Reported measurements

ZnTe (F-43m, powder): Slope of the Se-Zn-Te bond angle with Se fraction x in zincblende ZnSexTe1-x over the whole composition range (uncertainty 1 degree); negative means the angle closes as Se replaces Te by measurement -> value -5 degrees per unit Se fraction